The bandgap of PrPt3Si is 0 eV, as it is metallic.

What is the bandgap of SmPt2Si2? It has none, as it is a metal.

The bandgap of IrLaSi2 is 0 eV, as it is metallic.

The bandgap in Si amounts to 1.12 eV.